ZnSiAs₂ has a band gap of 1.7 eV. The valence and conduction bands of InAs0.81P0.19 are separated by around 0.56 eV. For BaFe₄As₁₂, the band gap is zero. What is the band gap of CaNi₂As₂? It has none, as it is a metal. As is a narrow-gap material with a band gap of 0.3 eV. V₃AsN is metallic, so its band gap is 0 eV.